Values from experiment

- Sr2MgWO6 (I4/m, powder): unit cell (lab-measured) a = 5.585 Å, c = 7.946 Å
- Ba2H3Br (P-3m1): unit cell (lab-measured) c = 7.545 Å